Ba0.42Sr0.58Si2 is a semiconductor with a band gap of 1.17 eV. Ca2Si5N8 is characterized by a band gap of approximately 4.96 eV. Pt2Si2Y is a metallic conductor, and has no band gap. Manganese monosilicide (MnSi) is a metallic conductor, and has no band gap. Ba0.35Sr0.65Si2 has a 1.15 eV band gap. Tl2SiS3 is known to have a band gap of 2.6 eV.